La₂Rh₃Si₅ has no energy gap: it is a metal. LaSi has an energy gap of 0 eV. It is a metal. The energy gap of LaS0.513Se0.487F is around 2.35 eV. LaLuO₃ is known to have an energy gap of around 5.6 eV. The conduction band of La₂S₃ lies approximately 2.8 eV above its valence band. CdLa₂S₄ is characterized by an energy gap of 2.6 eV. Rh₃La₇ is a metal ($E_g$ = 0 eV). LaFS0.81Se0.19 is known to have an energy gap of 2.53 eV. For LaAgSb₂, the energy gap is zero. The energy gap of Ge₅Ir₃La₂ is 0 eV, as it is metallic.